Q: What unit cell has been measured for LiLa2TaO6 (P21/c, powder)?
A: a = 5.621 Å, b = 5.776 Å.

Task: give the experimental result for BaRh2P2 (I4/mmm, ceramic, ThCr2Si2-type tetragonal, 300 K).
Answer: unit cell a = 3.939 Å, c = 12.576 Å

Task: give the experimental result for VAgO3 (Cm, powder).
Answer: unit cell b = 3.58 Å, c = 8.036 Å

Q: What unit cell has been measured for PdSbSe (P213)?
A: a = 6.323 Å.

Q: What unit cell has been measured for MnAs0.968 (P63/mmc, 297 K)?
A: a = 3.717 Å, c = 5.704 Å.

Q: What unit cell has been measured for DyCo2Si2 (I4/mmm)?
A: a = 3.885 Å, c = 9.748 Å, 14.71 Å³ per atom.

Task: give the experimental result for C20H12N4S4 (C2/c, 293 K).
Answer: unit cell a = 11.796 Å, b = 8.562 Å, c = 18.814 Å

Task: give the experimental result for Ba17Ho16Zn8Pt4O57 (I4/m).
Answer: unit cell a = 22.84 Å, c = 5.722 Å, 14.63 Å³ per atom

Task: give the experimental result for H11C6Cl3O2 (P21/c, 223 K).
Answer: unit cell 10.42 Å³ per atom

Q: What unit cell has been measured for Rb2C2 (Pnma, powder)?
A: a = 9.048 Å, b = 4.837 Å, c = 9.932 Å.

Task: give the experimental result for Cs2PdF6 (Fm-3m).
Answer: unit cell a = 9 Å, 20.25 Å³ per atom

Q: What unit cell has been measured for Cs2TiBr6 (Fm-3m, powder)?
A: a = 10.691 Å.

Q: What unit cell has been measured for Pd0.06195Ag0.93805 (Fm-3m, film)?
A: a = 4.078 Å.

Q: What unit cell has been measured for Ca0.99Mg0.01TiO3 (Pnma)?
A: b = 7.642 Å.

Task: give the experimental result for C13H8S (P21/c, 293 K).
Answer: unit cell 10.67 Å³ per atom

Task: give the experimental result for VS2 (P-3m1, film, 1 layer, 7 K).
Answer: unit cell a = 3.21 Å